Table 2. Band gap of some solids
Material	Eg (eV)
Cu0.665Ga0.635Ge0.36S2	2.28
UIrGa	0
InGaS3	2.73
Zn3GaInS6	3.26
TlGaS2	2.45
In3GaAs4	0.57